The band gap is 1.5 eV for CaCuO₂, 1.7 eV for KHfCuS₃, 2.0 eV for CuLa₃GeSe₇, 1.1 eV for Cu₂NiSnSe₄, 0.93 eV for Cu0.75Ag0.2InTe2, 1.47 eV for GaCuO₂ (Pna21), 3.08 eV for Ti0.99Cu0.01O2, 0.93 eV for Cu₂Sn₃S₇, 1.2 eV for CuTe₂Br and 1.88 eV for Cu2CdGeS3.2Se0.8.